compound	unit cell (measured)
NaCaCo2F7 (Fd-3m, 300 K)	a = 10.41 Å
Fe1.5Mn1.5Sn0.9Sb0.1 (P63/mmc)	a = 5.55 Å, c = 4.45 Å
ScP2H7CNO8 (P2/c, 173 K)	9.2 Å³ per atom
La4CoMg (F-43m)	a = 14.28 Å
CuSe2O5 (C2/c)	a = 12.39 Å, b = 4.87 Å, c = 7.99 Å
Zr4Pd2O (Fd-3m, powder, cubic eta-carbide type, 300 K)	a = 12.46 Å
La2B5H9C4O15 (Cc, 293 K)	10.0 Å³ per atom
Al1.977Fe0.023SiO5 (Pnnm)	a = 7.79 Å, b = 7.9 Å
C10H8N2OS2 (P-1, 293 K)	11.3 Å³ per atom
Ag2Se (P2221)	a = 7.05 Å, b = 7.85 Å, c = 4.33 Å, 20.0 Å³ per atom
Li3Pd (Fm-3m)	a = 6.19 Å
HgH6C2SIN (P21/c, 90 K)	13.9 Å³ per atom